Table 9. Band gap of some solids
Material	Eg (eV)
Ti0.99Sn0.01O2	3.32
Ti0.96Cu0.04O2	3.06
Ti2Te2P	0
Ti2In5	0
Cs2TiBr2I4	1.04
La5Ti2AgS5O7	2.2